Al₂CdSe₄ is characterized by a band gap of approximately 2.95 eV. Bi₂Te₂Se is a narrow-gap material whose band gap is 0.3 eV. TlFeSe₂ is a semiconductor. Its band gap is 0.68 eV. K₄Hf₃Se₁₄ is known to have a band gap of around 2.02 eV.